Values from experiment

Task: give the experimental result for TeO2 (P43212, 0 K).
Answer: bulk modulus 48.7 GPa

Q: What bulk modulus has been measured for Tm2O3 (C2/m, powder)?
A: 169 GPa.

Task: give the experimental result for PbRuO3 (Pnma, powder, orthorhombic perovskite Pbnm, 300 K).
Answer: bulk modulus 189.8 GPa

Q: What bulk modulus has been measured for Au (Fm-3m)?
A: 173.5 GPa.

Task: give the experimental result for EuVO4 (I41/a, powder).
Answer: bulk modulus 135 GPa

Task: give the experimental result for CeRhAs (Pnma, powder, 250 K).
Answer: bulk modulus 70 GPa

Task: give the experimental result for GePbO3 (Pm-3m, powder).
Answer: bulk modulus 196 GPa

Q: What bulk modulus has been measured for CoH2SO5 (C2/c, 295 K)?
A: 53 GPa.

Task: give the experimental result for MnO (Fm-3m, powder).
Answer: bulk modulus 162 GPa

Q: What bulk modulus has been measured for Ta0.6W0.4 (Im-3m, 298 K)?
A: 237.9 GPa.

Q: What bulk modulus has been measured for Fe3C (Pnma, polycrystal, 98% dense, 295 K)?
A: 159 GPa.

Task: give the experimental result for Zn2GeO4 (R-3, powder, 295 K).
Answer: bulk modulus 117.8 GPa